It takes about 2.32 eV to lift an electron across the band gap of PbI2.

Cu2I2Se6 is known to have a band gap of 1.95 eV.

Take the band gap of Ba1.8H2.6I to be 3.1 eV.

The band gap of TlI is 2.8 eV.

CuI has a band gap of 3.0 eV.

Cs2NaYI6's band gap is 3.65 eV.